For V2Zn3O8, the band gap is 2.96 eV.

What is the band gap of Li2O2? It is approximately 3.0 eV.

Gd3Sc2Ga3O12 is characterized by a band gap of about 6.4 eV.

LaHfO2N and BiB2O4F have band gaps of 3.35 and 4.43 eV, respectively.

NdCuO2 is a wide-gap material with a band gap of around 3.14 eV.